V8C7
Band gap: 0 eV

C7H8N2O2
Band gap: 2.49 eV

GdRh3C
Band gap: 0 eV

YC2
Band gap: 0 eV

VC
Band gap: 0 eV

C4H8N2O3
Band gap: 4.95 eV

ThPt2B2C
Band gap: 0 eV

V2AsC
Band gap: 0 eV

SrC6
Band gap: 0 eV

Ca5C60
Band gap: 0 eV